LiNb₃O₈ exhibits a band gap of around 3.71 eV. For Li₃VO₄, the band gap is about 3.87 eV.